Reported measurements

[experimental] Na0.8Ga4.8Ti1.2O10 (C2/m, powder, monoclinic beta-Ga2O3-type intergrowth, n = 6): unit cell = a = 12.091 Å, b = 3.013 Å
[experimental] KNa2TbSi8O24 (C2/m, 298 K): unit cell = 15.28 Å³ per atom
[experimental] ThFe2Si2 (I4/mmm): unit cell = a = 4.038 Å, c = 9.82 Å
[experimental] Sc3Co2Ge3 (Cmcm): unit cell = a = 4.078 Å, b = 9.93 Å, c = 13.243 Å, 16.76 Å³ per atom
[experimental] HfSnS3 (Pnma): unit cell = a = 9.139 Å, b = 3.694 Å, c = 13.875 Å, 23.42 Å³ per atom
[experimental] C5H4S4Br2 (P21/c, 294 K): unit cell = 17.46 Å³ per atom
[experimental] CeZrF7 (P21): unit cell = 16.54 Å³ per atom
[experimental] Sr2NiAg2(SeO)2 (I4/mmm, powder): unit cell = a = 4.094 Å
[experimental] C18H32N2O2Zn (P-1, 103 K): unit cell = 8.69 Å³ per atom
[experimental] Ti3Al (P63/mmc): unit cell = a = 5.775 Å, c = 4.655 Å
[experimental] SrGeP2O8 (C2/c, 293 K): unit cell = 12.17 Å³ per atom
[experimental] Ti2Ni0.88Ir3.12B3 (Pbam): unit cell = a = 8.598 Å, b = 14.97 Å, c = 3.238 Å
[experimental] PBr2N (Pnma): unit cell = a = 14.43 Å, b = 13.36 Å, c = 6.63 Å, 26.63 Å³ per atom
[experimental] K2LaP2S7 (P21/c, 169 K): unit cell = 25.58 Å³ per atom
[experimental] Na2Lu2B2TeO10 (P21/c, 293 K): unit cell = 11.66 Å³ per atom
[experimental] ZrSiS (P4/nmm): unit cell = a = 3.544 Å, c = 8.055 Å, 16.86 Å³ per atom
[experimental] Mg3Ni20B6 (Fm-3m): unit cell = a = 10.569 Å, 10.18 Å³ per atom
[experimental] LiLaTiO4 (P4/nmm): unit cell = a = 3.772 Å, c = 12.083 Å, 12.28 Å³ per atom
[experimental] YPb3 (Pm-3m): unit cell = a = 4.813 Å
[experimental] YVO3 (Pnma, powder, 295 K): unit cell = a = 5.605 Å, b = 7.573 Å, c = 5.277 Å
[experimental] NdAg1.035Mg0.965 (P-62m): unit cell = a = 7.757 Å, c = 4.261 Å
[experimental] Tl2HgSnS4 (I-42m): unit cell = a = 7.857 Å, c = 6.699 Å
[experimental] TbNi4Si (Cmmm, powder, 298 K): unit cell = a = 5.058 Å, b = 8.213 Å, c = 3.948 Å
[experimental] SrAu2O4 (I41/a): unit cell = a = 6.182 Å, c = 10.17 Å, 13.88 Å³ per atom
[experimental] Eu2BIN2 (P21/m): unit cell = a = 10.255 Å, b = 4.159 Å, c = 13.123 Å
[experimental] PrCd (Pm-3m): unit cell = a = 3.82 Å, 27.87 Å³ per atom
[experimental] Hf54Os17 (Immm): unit cell = a = 13.856 Å, b = 14.104 Å, c = 14.57 Å, 20.05 Å³ per atom
[experimental] BaAu5 (P6/mmm): unit cell = a = 5.69 Å, c = 4.542 Å, 21.23 Å³ per atom
[experimental] BaLaCuTe3 (Pnma): unit cell = a = 11.786 Å, b = 4.513 Å, c = 14.71 Å, 32.60 Å³ per atom
[experimental] C6H4NBr2Cl (Pnma, 293 K): unit cell = a = 14.839 Å, b = 7.039 Å, c = 7.974 Å, 14.87 Å³ per atom
[experimental] Ba2H20Ru2Cl10O11 (C2/c, 293 K): unit cell = 13.64 Å³ per atom
[experimental] RbLaF4 (Pnma, 295 K): unit cell = a = 6.463 Å, b = 3.865 Å, c = 16.176 Å, 16.84 Å³ per atom